| Material | Bandgap (eV) |
|---|---|
| Tl2SnTe5 | 0.25 |
| ScTlS2 | 1.51 |
| TlSbSe2 | 0.82 |
| Tl3Y | 0 |